Table 3. Band gap of some solids
Material	$E_g$ (eV)
CuAuSe4	0.52
Cu3YS3	1.78
CuN3	4.17
CuLaPbS3	1.5